Values from experiment

Q: What quadrupole splitting has been measured for FeP (Pnma, at 300 K, by Mössbauer spectroscopy, on a powder, for Fe)?
A: 0.57 mm/s.